Experimental results

| composition | Young's modulus [GPa], measured |
|---|---|
| MgSiN2 (Pna21, powder) | 281 |
| SiC (F-43m, film) | 457 |